Reported measurements

- Ni12P7Tb2 (P-6, of the Tb moments, in a collinear pattern, by neutron diffraction, on a powder, at low temperature, for Tb): magnetic order (experimental) antiferromagnetic
- CeCo2Si2 (I4/mmm, a temperature-independent paramagnet): magnetic order (experimental) none